Some typical values of the band gap are 0 eV for LuGe2, 0.35 eV for GePb4Se5, 3.33 eV for CsBa2GeS4Cl, 2.0 eV for K2Ag2GeSe4, 2.4 eV for Li2BaGeSe4, 2.49 eV for Cu2BaGeS4, 0.5 eV for ZrGeTe4, 0.54 eV for Mg2Ge, 1.75 eV for Cu2CdGeS2.4Se1.6 and 0 eV for GeNb2.